NaH3(SeO3)2
Forbidden gap: 4.95 eV

RbPb2Nb3O10
Forbidden gap: 2.6 eV

Mg3Al2Si3O12
Forbidden gap: 8.7 eV

Zn2In2O5
Forbidden gap: 2.9 eV

Na2Te3Mo3O16
Forbidden gap: 2.95 eV

Ag2CrO4
Forbidden gap: 1.8 eV

Y2InSbO7
Forbidden gap: 2.62 eV

Ba2InO3F
Forbidden gap: 4.28 eV

Zn2TiO4
Forbidden gap: 3.44 eV

Co(IO3)2
Forbidden gap: 3.7 eV